Reported measurements

Researchers measured SnO2 (P42/mnm, powder, rutile) and found that its highest zone-centre phonon is 779.2 cm⁻¹.

Researchers measured In0.8Ga0.2As (F-43m) and found that its highest zone-centre phonon is 250 cm⁻¹.

Researchers measured Ta2NiSe5 (C2/c, monoclinic low-temperature phase, 35 K) and found that its highest zone-centre phonon is 292.9 cm⁻¹.

Researchers measured InP (F-43m, zinc blende, 300 K) and found that its highest zone-centre phonon is 303.7 cm⁻¹.